The bandgap in distrontium divanadate (Sr2V2O7) amounts to 2.97 eV. The bandgap of vanadium diboride (VB2) is 0 eV, as it is metallic. What is the bandgap of V3Ge? It has none, as it is a metal. It takes approximately 3.1 eV to lift an electron across the bandgap of potassium vanadium trioxide (KVO3).